Take the bandgap of ZnCd2Se3 to be approximately 1.99 eV.

ZnS2 possesses a bandgap of around 2.7 eV.

Take the bandgap of CsZnPrTe3 to be 2.12 eV.

Ca(ZnSb)2 exhibits a bandgap of 0.26 eV.

EuZn2Sb2 is a narrow-gap material with a bandgap of around 0.45 eV.

SrZnSnS4 possesses a bandgap of around 2.83 eV.